Another example is SnSe0.87S0.1I0.03, with a band gap of about 0.93 eV.

Cd₂GaAgS₄ and Cu₂SrSiS₄ have band gaps of 2.28 and 3.04 eV, respectively.

Consider Ba₂FeBiS₅, which has a band gap of approximately 1.28 eV.

Going from HfS1.6Se0.4 to Na₂Zn₂S₃, the band gap rises from 1.73 eV to 3.6 eV.

How wide is the band gap in thallium bismuth sulfide? It's approximately 0.4 eV.

For Ag₆PS₅Br, the band gap is around 1.95 eV.

Y₃GaS₆ is a semiconductor whose band gap is approximately 2.88 eV.

Thallium vanadium sulfide is characterized by a band gap of 1.8 eV.